| Material | Eg (eV) |
|---|---|
| Sr₂ZnTeO₆ | 4.14 |
| ZnS0.7O0.3 | 3.1 |
| ZrNi₂Al | 0 |
| Zr₃Au | 0 |
| Zr₄Al₃ | 0 |
| Ba₂ZrTiO₆ | 3.3 |
| ZrV₂ | 0 |
| barium zirconate (BaZrO₃) | 5.3 |
| zirconium monoarsenide (ZrAs) | 0 |
| zirconium nickel stannide (ZrNiSn) | 0.46 |